Potassium iodide (KI) ($E_g$ = 6.2 eV) is an insulator.

For lanthanum iodide (LaI3), $E_g$ = 3.3 eV.

The band gap of potassium iodate (KIO3) is approximately 4.02 eV.

(TaSe4)2I is a narrow-gap material. Its band gap is 0.26 eV.

Cs2SnI3Br3's band gap is 1.43 eV.

The conduction band of ditellurium iodide lies 0.69 eV above its valence band.

The conduction band of rubidium hexaiodotellurate(IV) lies 1.43 eV above its valence band.

The accepted value for the band gap of CsSnI2Br is 1.4 eV.

Iron iodate has a wider band gap (2.1 eV) than CsNiI3 (1.47 eV).